Table 7. Energy gap of some solids
Material	Eg (eV)
In4Se3	0.65
CsCu5Se3	1.4